CeNi₂Si₂ is metallic, so its band gap is 0 eV. Mn₅Si₃ is metallic, so its band gap is 0 eV. LaSi is a metallic conductor, and has no band gap. CeSi₂ is a metal (Eg = 0 eV). Cu₂PbSiS₄ has a band gap of 1.69 eV. Mo₅SiB₂ is metallic, so its band gap is 0 eV.